For URu₄B₄, the bandgap is zero.

Niobium diboride (NbB₂) is metallic, so its bandgap is 0 eV.

Boric oxide (B₂O₃) ($E_g$ = 9.0 eV) is an insulator.

Osmium diboride (OsB₂) has no bandgap: it is a metal.